How wide is the bandgap in K₂CsSb? It's 1.0 eV.

For cesium silver antimony bromide, E_g = 1.64 eV.

CsOs₂O₆ is a metallic conductor, and has no bandgap.

Cs₂ZnGe₃S₈ is a wide-gap material. Its bandgap is 3.32 eV.

Cesium antimony iodide has a 2.04 eV bandgap.

The bandgap in Cs₂In₂Cl₆ amounts to 3.0 eV.